Band gap
- NaRhO2: 1.8 eV
- rhodium diphosphide: 1.0 eV
- Ca3B6Rh8: 0 eV
- U2RhIn8: 0 eV